Silver chromium diselenide exhibits a gap of 0.5 eV. What is the gap of chromium disilicide (CrSi2)? It is 0.35 eV.